Mn₂Au has a bandgap of 0 eV. It is a metal. Lithium manganese oxide (LiMn₂O₄) possesses a bandgap of 1.2 eV. Take the bandgap of erbium manganite (ErMnO₃) to be around 1.6 eV. The bandgap in Sr2Ti0.6Mn0.4O4 amounts to 1.8 eV.